Gap
- NbSiAs: 0 eV
- tristrontium magnesium disilicate (Sr₃MgSi₂O₈): 5.96 eV
- dicalcium silicide (Ca₂Si): 0.9 eV
- Ir₄Sc₅Si₁₀: 0 eV
- Ca₅(PO₄)₂(SiO₄): 5.16 eV
- CFe₂Si₂Y₂: 0 eV
- Ca₃SiO: 0.87 eV
- silicon monoarsenide: 1.45 eV
- Sr₃SiO: 0.84 eV
- Cu1.93Zn0.98Si1.03Se4: 2.22 eV